The conduction band of Cu6Si6O18 lies 3.52 eV above its valence band.

It takes 9.0 eV to lift an electron across the forbidden gap of SiO2.

ZrSi has no forbidden gap: it is a metal.

How wide is the forbidden gap in Si3N4? It's about 5.05 eV.

Ba2Si5N8 is a wide-gap material with a forbidden gap of 4.43 eV.

Fe5Si3 is a metal, with no forbidden gap.